Zirconium oxide is characterized by a band gap of approximately 5.8 eV. E_g(barium monoxide (BaO)) = 4.0 eV. Take the band gap of LiMgVO4 to be approximately 3.43 eV. Lu0.5Dy0.5VO4's band gap is 3.64 eV. The accepted value for the band gap of Cu3O4V is about 1.17 eV. BaSn(PO4)2's band gap is about 3.65 eV.